What is the band gap of thallium selenoiodide? It is 1.86 eV.

CeSbSe2O's band gap is 0.6 eV.